It takes 2.62 eV to lift an electron across the band gap of Li2MgSnSe4.

The band gap in CsSnCl1.5Br1.5 amounts to 2.26 eV.

Consider GeSnS3, which has a band gap of around 2.23 eV.

Rb2Sn2S8 is a semiconductor with a band gap of approximately 2.16 eV.

Ag2MnSnS4 has a band gap of 2.0 eV.

Cs2SnI3Br3 exhibits a band gap of about 1.43 eV.

For samarium(III) oxide, Eg = 5.0 eV.

The band gap in CuSm3GeS7 amounts to around 2.29 eV.

Eg(RbSmGeSe4) = 2.2 eV.

The band gap of SmMo6S8 is 0 eV, as it is metallic.